Some typical values of the band gap are 1.87 eV for SnS1.7Se0.3, 0 eV for Ca₃Rh₄Sn₁₃, 0 eV for Cu₆Sn₅ and 0 eV for FeSn.